For Cs₂Ga₂Se₅, Eg = 2.08 eV. Zn0.07Ga0.93N0.93O0.07 is a semiconductor. Its band gap is around 2.89 eV.